Laboratory data

[measured] InSe (C2/m, powder): Zero-pressure bulk modulus B0 of the high-pressure rocksalt phase of InSe, from an equation-of-state fit (B0' = 4) to data above the transition near 10 GPa. It is the absolute value for rocksalt, higher than the 44 GPa listed for the monoclinic phase: value = 51.2 GPa